The gap is 0.48 eV for In0.93Ga0.07As, 0.17 eV for GaV4Se8, 0.55 eV for In0.14Ga0.86Sb and 2.28 eV for Cd2GaAgS4.